Some typical values of the bandgap are 2.32 eV for Cu2EuGeS4, 1.04 eV for Cu2Ga4Te7, 2.8 eV for LaOCuSe, 0.9 eV for CuGe2P3, 1.32 eV for CuIn5Se8 and 1.79 eV for EuErCuSe3.